Take the band gap of Cu2FeSnS4 to be about 1.5 eV. The valence and conduction bands of InCuSeS are separated by around 1.2 eV.